formula & method & value [kX (inferred; no unit printed)] \\
\hline
Pd (Fm-3m): Cubic lattice parameter of fcc Pd with 9.24 at.% Ru, quenched from 1300 C; it falls as Ru is added. The source prints no unit; the values appear to be in kX (1 kX = 1.00206 A) & experiment & 3.8784 \\